{"formula": "FeP (Pnma, the largest around the helix, the least being 0.56 T, at 11 K, by Mössbauer spectroscopy, on a powder, for Fe)", "source": "measured", "hyperfine field [T]": 3.59}
{"formula": "EuGa4 (I4/mmm, at 4.2 K, by zero-field NMR, on a powder, for Eu)", "source": "measured", "hyperfine field [T]": 27.08}
{"formula": "Fe2P (P-62m, the larger of two iron sites' fields, at 77 K, by Mössbauer spectroscopy, for Fe)", "source": "measured", "hyperfine field [T]": 17.2}
{"formula": "LaFeO3 (Pnma, at 10 K, by Mössbauer spectroscopy, on a powder, for Fe)", "source": "measured", "hyperfine field [T]": 55.8}